| Crystal | $E_g$ (eV) |
|---|---|
| Y₂Ni₇ | 0 |
| Y₂InSbO₇ | 2.62 |
| YB₂ | 0 |
| Ba₂YGaTe₅ | 1.08 |